KSnAs has a 0.65 eV bandgap. For NiAs, the bandgap is zero. Going from GaAs0.5Sb0.5 to Mg₃As₂, the bandgap rises from 0.81 eV to 2.6 eV. Consider ZnSiAs₂, which has a bandgap of 1.7 eV. Another example is In0.91Ga0.09As, with a bandgap of 0.47 eV. The valence and conduction bands of OsAs₂ are separated by around 0.9 eV. How wide is the bandgap in La₅As₂S₉Cl₃? It's around 2.87 eV. For KSnAsS₅, $E_g$ = 2.11 eV. With a bandgap of approximately 1.15 eV, RhAs₂ is a semiconductor.